Experimental results

Experiments find that Sm4Ga16Co3 (P4/mmm) has a unit cell of a = 6.062 Å, c = 11.149 Å.
Experiment gives LaFeAsO (P4/nmm, powder, tetragonal ZrCuSiAs-type) a unit cell of a = 4.033 Å, c = 8.741 Å.
Experiments find that Sm2Be2GeO7 (P-421m) has a unit cell of a = 7.528 Å, c = 4.859 Å, 11.47 Å³ per atom.
Experiment gives Fe2AlB2 (Cmmm, powder) a unit cell of a = 2.925 Å, b = 11.033 Å, c = 2.868 Å.
Experiment gives KEuP4O12 (P21/c, 296 K) a unit cell of 13.45 Å³ per atom.
Experiments find that Cu2CdGeS3.2Se0.8 (Pmn21) has a unit cell of a = 7.772 Å, b = 6.622 Å, c = 6.355 Å.
Experiment gives MoS2 (P63/mmc) a unit cell of a = 3.161 Å, c = 12.295 Å, 17.73 Å³ per atom.
Experiment gives C16H20Cl2FeMnN6O2 (P-1, 298 K) a unit cell of 10.28 Å³ per atom.
Experiments find that InNi2 (P63/mmc) has a unit cell of a = 4.179 Å, c = 5.131 Å, 12.93 Å³ per atom.
Experiment gives Re2Te5 (Pbca) a unit cell of a = 12.958 Å, b = 14.24 Å, c = 13.034 Å, 28.63 Å³ per atom.
Experiment gives C18H17Cl2NO5 (P1, 296 K) a unit cell of 10.88 Å³ per atom.
Experiments find that Li3SmBi2 (P-3m1, 200 K) has a unit cell of a = 4.64 Å, c = 7.362 Å, 22.88 Å³ per atom.
Experiments find that HfO2 (Pbca) has a unit cell of a = 5.06 Å, b = 10.017 Å, c = 5.228 Å, 11.04 Å³ per atom.
Experiments find that LuFeO3 (P63cm) has a unit cell of a = 5.965 Å, c = 11.702 Å.
Experiment gives TiClO (Pmmn, powder, 295 K) a unit cell of c = 8.034 Å.
Experiments find that Ta(Fe0.75V0.25)2 (P63/mmc, hexagonal C14 Laves phase) has a unit cell of a = 4.883 Å, c = 7.964 Å.
Experiment gives C7H4O (P21/c, 162 K) a unit cell of 9.75 Å³ per atom.
Experiment gives GaN (P63mc) a unit cell of a = 3.197 Å, c = 5.207 Å, 11.52 Å³ per atom.
Experiments find that C4H5O5N3 (P21/c, 120 K) has a unit cell of 9.19 Å³ per atom.
Experiment gives W17O47 (P2/m) a unit cell of a = 18.84 Å, b = 3.787 Å, c = 12.33 Å.
Experiments find that TbCuSi (P6/mmm) has a unit cell of c = 3.747 Å.
Experiments find that C20H12N4S2Se2 (P21/c, 101 K) has a unit cell of a = 8.802 Å, b = 4.603 Å.
Experiments find that Ca3Co1.5Ir0.5O6 (R-3c, 300 K) has a unit cell of a = 9.188 Å, c = 10.768 Å.
Experiments find that GaN (F-43m, film) has a unit cell of a = 4.529 Å.
Experiments find that GeH12C2N2O4 (C2/c, 273 K) has a unit cell of 7.06 Å³ per atom.
Experiments find that CdIn2O4 (Fd-3m) has a unit cell of a = 9.165 Å.
Experiments find that C11H6Cl (P21/c, 110 K) has a unit cell of 10.48 Å³ per atom.
Experiments find that BiPPb4O8 (P-1) has a unit cell of 16.56 Å³ per atom.
Experiment gives Ba2TaN3 (C2/c) a unit cell of a = 6.13 Å, b = 11.815 Å, c = 13.263 Å.
Experiments find that SrCuO2 (Cmcm, orthorhombic, zigzag Cu-O chains) has a unit cell of a = 3.574 Å, b = 16.332 Å, c = 3.911 Å.
Experiments find that Ca2BiAsO6 (Cmc21) has a unit cell of a = 8.885 Å, b = 11.972 Å, c = 5.545 Å, 14.75 Å³ per atom.
Experiment gives Mn2.88Sn0.12O4 (I41/amd, film) a unit cell of a = 5.769 Å, c = 9.438 Å.